CsPb2Cl1.77Br3.23
Band gap: 3.91 eV

CsTl0.84Cl3
Band gap: 2.5 eV